Consider CsLiMoO4, which has a band gap of around 4.2 eV.

The conduction band of Cs2ZnGe3Te8 lies 1.07 eV above its valence band.

For Cs2NaYI6, the band gap is 3.65 eV.

CsAgTeS3 ($E_g$ = 2.4 eV) is a semiconductor.

For CsZnDyTe3, the band gap is 2.12 eV.

Consider CsYbZnS3, which has a band gap of 2.61 eV.

Another example is Cs2BiAgBr6, with a band gap of approximately 2.19 eV.

What is the band gap of Cs2PbI2Cl2? It is 3.04 eV.

For CsSnBr0.99Cl2.01, the band gap is about 2.42 eV.

Cs2PtBr6 is characterized by a band gap of 1.88 eV.